Pr2Ru2O7 is a narrow-gap material with a band gap of approximately 0.25 eV. For HfO2, the band gap is approximately 5.8 eV. BaTa2O6 is a wide-gap material whose band gap is 4.1 eV. How wide is the band gap in YbFeO3? It's 2.1 eV.